Another example is Ba2YInTe5, with a bandgap of 1.36 eV.

Take the bandgap of In0.93Ga0.07As to be 0.48 eV.